Going from K2CdSnS4 to CsSnCl1.5Br1.5, the energy gap rises from 2.2 eV to 2.26 eV. For Sn1.03Te, the energy gap is 0.21 eV. CsSnBr2Cl (E_g = 2.1 eV) is a semiconductor. Sr2ZnSn2OS6 possesses an energy gap of 3.52 eV. Take the energy gap of PbSnS2 to be 1.05 eV. Sn3Se5S is a semiconductor with an energy gap of 1.41 eV. The accepted value for the energy gap of Li2CdSnS4 is around 3.26 eV. CoSn has no energy gap: it is a metal. It takes 2.59 eV to lift an electron across the energy gap of Li4CdSn2S7.